[measured] C14H10 (P21/c): ionisation energy = 5.7 eV
[measured] SrZn2P2 (P-3m1, powder): ionisation energy = 5 eV
[measured] SrSnO3 (Pnma, film, 11 nm): ionisation energy = 8.024 eV
[measured] GaSe (P-6m2): ionisation energy = 5.4 eV